Table 2. Band-gap energy of some solids
Material	E_g (eV)
Cu₆Ge₆O₁₈	3.47
RbCuZrS₃	1.44
CuI	3.0
Cu1.93Zn0.98Si1.03Se4	2.22